Experimental results

Task: give the experimental result for CuGa0.95In0.05S2 (I-42d, at 590 nm, in the basal plane).
Answer: refractive index 2.742

Q: What refractive index has been measured for Ta2TiO7 (C2/m, at 589 nm)?
A: 2.29.

Task: give the experimental result for K3FeC6N6 (P21/c, powder, at 589 nm, middle principal value).
Answer: refractive index 1.562

Q: What refractive index has been measured for MgO2H2 (P-3m1, powder, at 589 nm, along c)?
A: 1.581.

Q: What refractive index has been measured for KTa0.63Nb0.37O3 (Pm-3m, at 1539 nm)?
A: 2.1869.

Q: What refractive index has been measured for Y2Ti2O7 (Fd-3m)?
A: 2.34.

Task: give the experimental result for SiO2 (P3121, at 1945.7 nm, along c, 293 K).
Answer: refractive index 1.53

Task: give the experimental result for Zn2PHO5 (P-1, at 589 nm, greatest principal value).
Answer: refractive index 1.713

Task: give the experimental result for BaTiSe3 (P31c, in the basal plane).
Answer: refractive index 3.2

Q: What refractive index has been measured for Al0.144Ga0.856N (P63mc, at 632.8 nm, wurtzite (hexagonal), along c)?
A: 2.352.

Task: give the experimental result for Mn2SiO4 (Pnma, at 589 nm, middle principal value).
Answer: refractive index 1.8038

Q: What refractive index has been measured for CaCO3 (R-3c, powder, at 589 nm, in the basal plane)?
A: 1.659.

Q: What refractive index has been measured for LiInS2 (Pna21, at 10600 nm, least principal value, 293 K)?
A: 2.02.

Q: What refractive index has been measured for Ga4Se3S (P63/mmc, at 900 nm, in the basal plane, 295 K)?
A: 2.78.

Q: What refractive index has been measured for CaMg0.97Fe0.03SiO4 (Pnma, at 589 nm, greatest principal value)?
A: 1.655.

Q: What refractive index has been measured for BaCl2O7H2 (C2/c, powder, at 589 nm, middle principal value)?
A: 1.58.